| Material | Eg (eV) |
|---|---|
| Sb4Cl2O5 | 3.4 |
| RbCl | 8.29 |
| CoCl2 | 3.35 |
| Ti3Co | 0 |